Values from experiment

According to lab measurements, BC18OF15 (P-1, 173 K) has a unit cell of 12.62 Å³ per atom.
According to lab measurements, Yb6Al43W4 (P63/mcm, 293 K) has a unit cell of a = 11.008 Å, c = 17.688 Å, 17.51 Å³ per atom.
According to lab measurements, Ba0.825Sr0.175TiO3 (P4mm, 295 K) has a unit cell of a = 3.982 Å, c = 4.003 Å.
According to lab measurements, K2ZrSi2O7 (P21/c) has a unit cell of 14.20 Å³ per atom.